{"formula": "RhI3 (C2/m, powder)", "source": "experimental", "optical gap [eV]": 1.2}
{"formula": "In1.8Sn0.2O3 (Ia-3, doped, cubic bixbyite, optical absorption)", "source": "experimental", "optical gap [eV]": 4.49}
{"formula": "CsI (Pm-3m, film, 300 nm, UV-Vis absorbance)", "source": "experimental", "optical gap [eV]": 5.25}
{"formula": "CuB2O4 (I-42d, roughly, the edge of charge-transfer absorption, at an unstated temperature)", "source": "experimental", "optical gap [eV]": 4.0}
{"formula": "MgTiO3 (R-3, roughly, at an unstated temperature, by optical absorption, on a film)", "source": "experimental", "optical gap [eV]": 4.4}
{"formula": "Sn0.801Mg0.199O2 (P42/mnm, film, optical absorption)", "source": "experimental", "optical gap [eV]": 4.54}
{"formula": "V2Te2O9 (Fdd2, roughly, from the cutoff near 620 nm, at an unstated temperature, by optical transmission, on a single crystal)", "source": "experimental", "optical gap [eV]": 2.0}
{"formula": "NaTaO3 (Pnma, at room temperature, from the onset of optical absorption)", "source": "experimental", "optical gap [eV]": 4.0}
{"formula": "C7H8N2O2 (Cc, powder, diffuse reflectance)", "source": "experimental", "optical gap [eV]": 2.49}
{"formula": "Cs3Bi2Br9 (P-3m1, powder, layered vacancy-ordered triple perovskite, diffuse reflectance, 300 K)", "source": "experimental", "optical gap [eV]": 2.58}
{"formula": "WSe1.26Te0.74 (P-6m2, 1 layer, photoluminescence of the neutral exciton, 0 K)", "source": "experimental", "optical gap [eV]": 1.52}
{"formula": "SnO1.931Cl0.069 (P42/mnm, film, UV-vis)", "source": "experimental", "optical gap [eV]": 3.79}